Measured properties

Task: give the experimental result for LaFe4Sb12 (Im-3).
Answer: unit cell a = 9.139 Å

Q: What unit cell has been measured for SrTiO3 (Pm-3m, powder)?
A: a = 3.913 Å.

Q: What unit cell has been measured for Fe3P2(H2O3)4 (P21/c, 298 K)?
A: a = 9.324 Å.

Task: give the experimental result for Mg13Au41 (P63/mcm).
Answer: unit cell a = 14.927 Å, c = 9.441 Å, 16.87 Å³ per atom

Task: give the experimental result for LiCuVO4 (Imma, orthorhombic, Imma setting).
Answer: unit cell a = 5.662 Å, c = 8.758 Å

Q: What unit cell has been measured for C5H3BF2N2 (C2/m, 150 K)?
A: 10.73 Å³ per atom.

Q: What unit cell has been measured for Eu3In2P4 (Pnnm, 90 K)?
A: a = 6.699 Å, b = 16.097 Å, c = 4.271 Å, 25.59 Å³ per atom.

Q: What unit cell has been measured for LaNi1.70P2 (I4/mmm, 295 K)?
A: a = 4.018 Å, c = 9.485 Å.

Q: What unit cell has been measured for NdBPd3 (Pm-3m)?
A: a = 4.187 Å, 14.68 Å³ per atom.

Task: give the experimental result for Ca2Mn3O8 (C2/m, powder, 4 K).
Answer: unit cell a = 11.008 Å, b = 5.84 Å, c = 4.937 Å

Task: give the experimental result for Si3N4 (P63, 150 K).
Answer: unit cell a = 7.602 Å, c = 2.906 Å, 10.39 Å³ per atom

Q: What unit cell has been measured for K3Ti2Br9 (P63/m, 296 K)?
A: a = 7.407 Å, c = 18.33 Å.